Measured properties

[measured] MgO (Fm-3m, 300 K): Exponent g in kappa = kappa0 (density/density0)^g, fitted to the room-temperature thermal conductivity from ambient pressure to 60 GPa; positive means the conductivity rises on compression: value = 5 1